Values from experiment

As measured, K2PdBr1.43Cl2.57 (P4/mmm, 290 K) is found to have a unit cell of a = 7.195 Å, c = 4.19 Å.
As measured, LiCr0.2Mn1.8O4 (Fd-3m) is found to have a unit cell of a = 8.223 Å.
As measured, Mn2P (P-62m, powder) is found to have a unit cell of a = 6.081 Å, c = 3.46 Å.
AlPO4 (C2) was studied experimentally, and its unit cell equals 15.72 Å³ per atom.
Na5H7(Se2O9)2 (P-1) was studied experimentally, and its unit cell equals b = 7.254 Å.
LiZnBP2O11 (P61, 293 K) was studied experimentally, and its unit cell equals a = 9.469 Å, c = 15.667 Å, 12.67 Å³ per atom.
As measured, CrB2 (P6/mmm) is found to have a unit cell of a = 2.972 Å, c = 3.083 Å.
As measured, CuF2 (P21/c, powder, 295 K) is found to have a unit cell of a = 3.302 Å, b = 4.56 Å, c = 5.352 Å.
As measured, UCo2 (Fd-3m) is found to have a unit cell of a = 6.992 Å.
As measured, Co0.5Fe0.5B (Pnma) is found to have a unit cell of a = 5.404 Å, b = 2.98 Å, c = 4.007 Å.
As measured, YMnO3 (P63cm, 200 K) is found to have a unit cell of a = 6.154 Å, c = 11.453 Å, 12.52 Å³ per atom.
Mg(RhO2)2 (Fd-3m, powder) was studied experimentally, and its unit cell equals a = 8.53 Å.
Sm3S4 (I-43d) was studied experimentally, and its unit cell equals a = 8.543 Å, 22.27 Å³ per atom.
GdMn2O5 (Pbam, orthorhombic Pbam, 300 K) was studied experimentally, and its unit cell equals c = 5.692 Å.
PbBr2 (Pnma) was studied experimentally, and its unit cell equals a = 8.059 Å, b = 4.732 Å, c = 9.54 Å, 30.32 Å³ per atom.
Sr2CoClO3 (P4/nmm) was studied experimentally, and its unit cell equals a = 3.875 Å, c = 14.188 Å, 15.22 Å³ per atom.
As measured, TlTe (I4/mcm) is found to have a unit cell of a = 12.953 Å, c = 6.173 Å, 32.37 Å³ per atom.
UGa (Cmcm) was studied experimentally, and its unit cell equals a = 9.4 Å, b = 7.6 Å, c = 9.42 Å, 21.03 Å³ per atom.
As measured, Li2ZrN2 (P-3m1, powder) is found to have a unit cell of a = 3.285 Å, c = 5.461 Å.
TbVO4 (I41/amd, tetragonal zircon) was studied experimentally, and its unit cell equals a = 7.183 Å, c = 6.331 Å.
C3H2OCl (P21/c, 294 K) was studied experimentally, and its unit cell equals 12.20 Å³ per atom.
BaHo2ZnO5 (Pnma) was studied experimentally, and its unit cell equals a = 12.342 Å, b = 5.712 Å, c = 7.071 Å, 13.85 Å³ per atom.
As measured, UCuPO (P4/nmm, 153 K) is found to have a unit cell of a = 3.782 Å.
As measured, RbU2Se6 (Immm, 153 K) is found to have a unit cell of a = 4.066 Å, b = 5.552 Å, c = 22.444 Å.
ScBRh3 (Pm-3m) was studied experimentally, and its unit cell equals a = 4.078 Å, 13.56 Å³ per atom.
Nb2CrSe4 (C2/m) was studied experimentally, and its unit cell equals 19.17 Å³ per atom.
As measured, Zn0.12Cd0.88S (P63mc) is found to have a unit cell of a = 4.093 Å.
As measured, BaSn2 (P-3m1, 293 K) is found to have a unit cell of a = 4.652 Å, c = 5.546 Å, 34.65 Å³ per atom.
V2Pb3O8 (R-3m) was studied experimentally, and its unit cell equals a = 5.982 Å, c = 20.478 Å, 16.27 Å³ per atom.
CrN (Fm-3m, film) was studied experimentally, and its unit cell equals a = 4.18 Å.
TlV4O10 (C2/m) was studied experimentally, and its unit cell equals a = 11.609 Å, b = 3.688 Å, c = 9.629 Å.
Ca3Al2Si3O12 (Ia-3d) was studied experimentally, and its unit cell equals a = 11.851 Å, 10.40 Å³ per atom.